Table 7. Band gap of some solids
Material	Eg (eV)
YOF	7.2
Ir2Y3	0
Y2SiO5	6.69
Ge5Ir3Y2	0